The accepted value for the energy gap of SnS0.4Se1.6 is 1.41 eV. Cd₄SiS₆ is a semiconductor. Its energy gap is 2.75 eV. The energy gap of CuPS₃ is approximately 2.2 eV. Tl₃Bi₃(PS₄)₄ is a semiconductor. Its energy gap is 1.88 eV. The accepted value for the energy gap of GeS0.39Se0.61 is 1.33 eV. Ag₂S (monoclinic) exhibits an energy gap of approximately 1.0 eV.